Take the band gap of Te₂V₂O₉ to be approximately 2.0 eV.

BaV₂SeO₈ is characterized by a band gap of around 2.13 eV.